Values from experiment

When Cu2O (Pn-3m, cuprite) is measured, the highest zone-centre phonon is 605 cm⁻¹.
When AuCN (P6mm, powder) is measured, the highest zone-centre phonon is 2236 cm⁻¹.